For BiAgOS, E_g = 1.5 eV.

For KBiO3, the forbidden gap is 2.04 eV.

How wide is the forbidden gap in KBiFe2O5? It's around 1.6 eV.

BiRh is metallic, so its forbidden gap is 0 eV.